Values from experiment

In2O3 (Ia-3, film, 300 K): Room-temperature ferromagnetic saturation moment divided by the number of Co atoms, in an oxygen-deficient In2O3 film with 8.1% of In replaced by Co. It is not the Co ion's local moment: the authors find the Co2+ ions paramagnetic and assign this moment to electrons in oxygen-vacancy donor states by measurement -> value 0.38 muB per Co